Pb₃Na is a metal, with no gap.

The conduction band of Cs₂NaYI₆ lies around 3.65 eV above its valence band.

What is the gap of Na₂BaSnS₄? It is approximately 3.27 eV.

NaRhO₂ has a gap of 1.8 eV.